| Material | Forbidden gap (eV) |
|---|---|
| B₁₂As₂ | 3.47 |
| VAs | 0 |